NaH4C3N3O4 is an insulator. Its band gap is around 5.06 eV. The conduction band of trimagnesium dinitride (Mg3N2) lies 2.8 eV above its valence band.